Li2MgSnSe4 is a semiconductor with a bandgap of approximately 2.62 eV. Li2Mg2Ge2S6 and MgTe have bandgaps of 3.18 and 3.5 eV, respectively. The bandgap of MgTi(NiSb)2 is 0.22 eV.